[experimental] Nb0.69Mo0.31 (Im-3m, 298 K): elastic constant C44 = 35 GPa
[experimental] SrTiO3 (Pm-3m, 300 K): elastic constant C44 = 122 GPa
[experimental] BAs (F-43m, 295 K): elastic constant C44 = 173 GPa
[experimental] Tb2Ti2O7 (Fd-3m, 300 K): elastic constant C44 = 97 GPa
[experimental] Mg2SiO4 (Imma): elastic constant C44 = 112 GPa
[experimental] As (R-3m, 295 K): elastic constant C44 = 23 GPa
[experimental] V3Ge (Pm-3n, 300 K): elastic constant C44 = 70 GPa
[experimental] CO (P63/mmc, 62 K): elastic constant C44 = 0.4 GPa
[experimental] Mn3Ge (P63/mmc, hexagonal kagome, antiferromagnetic, 300 K): elastic constant C44 = 48 GPa
[experimental] TiB1.97 (P6/mmm): elastic constant C44 = 263 GPa
[experimental] CaWO4 (I41/a, 300 K): elastic constant C44 = 34 GPa
[experimental] Si (Fd-3m, diamond cubic, 300 K): elastic constant C44 = 80 GPa
[experimental] C (Fd-3m, 300 K): elastic constant C44 = 578 GPa
[experimental] TiCo (Pm-3m): elastic constant C44 = 68 GPa
[experimental] BeO (P63mc, 300 K): elastic constant C44 = 148 GPa
[experimental] Gd3Fe5O12 (Ia-3d): elastic constant C44 = 74 GPa
[experimental] K (Im-3m): elastic constant C44 = 1.9 GPa
[experimental] NaNO3 (R-3c, by ultrasonic pulse echo, on a single crystal): elastic constant C44 = 12 GPa
[experimental] WSi2 (I4/mmm): elastic constant C44 = 212 GPa
[experimental] SrClF (P4/nmm): elastic constant C44 = 29 GPa
[experimental] NaClO3 (P213, at 298 K, by ultrasonic pulse superposition, on a single crystal): elastic constant C44 = 12 GPa
[experimental] HgSe (F-43m, 0 K): elastic constant C44 = 23 GPa
[experimental] AlPO4 (P3221): elastic constant C44 = 43 GPa
[experimental] Al0.86Sc0.14N (P63mc): elastic constant C44 = 112 GPa
[experimental] Zn4Si2H4O10 (Imm2, orthorhombic hemimorphite): elastic constant C44 = 16 GPa
[experimental] GaS (P63/mmc, 295 K): elastic constant C44 = 8 GPa
[experimental] GaS (P63/mmc): elastic constant C44 = 9.8 GPa
[experimental] Fe2Ni (Fm-3m): elastic constant C44 = 106 GPa
[experimental] Ho2Ti2O7 (Fd-3m, at room temperature, by resonant ultrasound spectroscopy, on a single crystal): elastic constant C44 = 98 GPa
[experimental] ZnP2 (P43212, by ultrasound, on a single crystal): elastic constant C44 = 43 GPa